GdNi5 (P6/mmm, powder): Approximate Ni content y in GdCo(5-y)Ni(y) at which the low-temperature (5-10 K, 70 kOe) magnetization is least, as Gd and Co/Ni moments cancel (about 80% of Ni replaced by Co); the net moment falls from GdNi5 to here, then rises toward GdCo5 by measurement -> value 1 Ni atoms per formula unit